Nb3Se12I possesses a band gap of approximately 0.2 eV.

Take the band gap of rhodium triiodide to be approximately 1.2 eV.